Table 3. Energy gap of some solids
Material	$E_g$ (eV)
Y3GaS6	2.88
NiPS3	1.6
Cu2ZnGeS4 (orthorhombic)	2.1
CdDy2S4	2.5
TlInS2	2.2
Rb2Sn2S8	2.16